Cu2Tl2SnS4's band gap is around 1.4 eV. Nb5GaSn2 is metallic, so its band gap is 0 eV. For Li2SnTeO6, the band gap is 4.0 eV. PbSnS3 is known to have a band gap of 1.05 eV.